Silver indium ditelluride and Cd₄HgTe₅ have bandgaps of 0.96 and 1.05 eV, respectively. Beryllium telluride possesses a bandgap of 2.8 eV. Tl₂TeI₆ is a semiconductor. Its bandgap is about 1.47 eV.